Reported measurements

composition	unit cell (lab-measured)
NdNiO2 (P4/mmm)	a = 3.92 Å, c = 3.28 Å, 12.6 Å³ per atom
Li4P6O17 (P-1, triclinic loop-branched chain ultraphosphate, 100 K)	a = 7.37 Å, b = 8.93 Å, c = 10.86 Å
C16H8Br4I3S12 (P-1, 293 K)	18.1 Å³ per atom
YPdCd (P-62m, powder)	c = 3.85 Å
Sr0.5Ba0.5Nb2O6 (P4bm, powder, tetragonal tungsten bronze)	a = 12.48 Å, c = 3.96 Å
Ba3Fe2Br2O5 (I213)	a = 10 Å, 20.9 Å³ per atom
C (Fd-3m, cubic diamond)	a = 3.57 Å
CsZr6MnI14 (Cmce)	a = 16.09 Å, b = 14.41 Å, c = 13.14 Å, 34.6 Å³ per atom
SiNi2O4 (Pnma)	a = 10.12 Å, b = 5.92 Å, c = 4.73 Å, 10.1 Å³ per atom
Zn4B6O13 (I-43m)	a = 7.47 Å, 9.0 Å³ per atom
H5C6NO3 (P21/c, 200 K)	9.5 Å³ per atom
Zn4Si2H4O10 (Imm2, orthorhombic hemimorphite)	a = 8.37 Å, b = 10.72 Å, c = 5.12 Å
UAl4Co (P-62m, 293 K)	a = 9.16 Å, c = 4.11 Å, 16.6 Å³ per atom
Fe7Sb10Cl8O18 (P-1, 293 K)	17.8 Å³ per atom
Ba3Ta2Zn0.667Cd0.333O9 (P-3m1)	a = 5.8 Å, c = 7.11 Å
C20H20F6PS12 (P-1, 293 K)	13.0 Å³ per atom
TbCoC0.93 (P42/mmc)	a = 3.65 Å, c = 6.93 Å
NiTe6O13 (R-3, 298 K)	a = 10.15 Å, c = 18.87 Å, 14.0 Å³ per atom
LaVO3 (Pm-3m)	a = 3.91 Å, 12.0 Å³ per atom
Tl2CdGeTe4 (I-42m)	a = 8.38 Å
RhBi2 (P21/c, monoclinic alpha phase)	a = 6.92 Å, b = 6.79 Å, c = 6.96 Å
Ce2Pt2Cd (P4/mbm)	a = 7.8 Å, c = 3.9 Å
CsFeBP2HO9 (P21/c, 293 K)	12.8 Å³ per atom
SnF2 (C2/c)	a = 13.35 Å, b = 4.91 Å, c = 13.79 Å
Fe2BO4 (Pc, monoclinic charge-ordered warwickite, average structure, 100 K)	a = 6.33 Å, b = 9.38 Å, c = 9.25 Å
LaPt4Ge12 (Im-3)	a = 8.62 Å
YSeBO2 (Cmc21)	a = 5.66 Å, b = 16.59 Å
Al0.10Ti0.30V0.30Nb0.30 (Im-3m, bcc solid solution)	a = 3.2 Å
YCI (C2/m)	b = 3.88 Å, c = 10.41 Å
Ni (Fm-3m, nanostructure)	a = 3.52 Å
YbP (Fm-3m, rock salt (NaCl type), 300 K)	a = 5.54 Å
C2H4O4N5 (P-1, 296 K)	9.8 Å³ per atom